Table 7. Band gap of some solids
Material	$E_g$ (eV)
Ba2MnO2Ag1.86Se2	1.18
Li0.6Ag0.4GaS2	3.4